Yttrium bismuthide has a bandgap of 0 eV. It is a metal. For Bi2Fe4O9, Eg = 2.1 eV.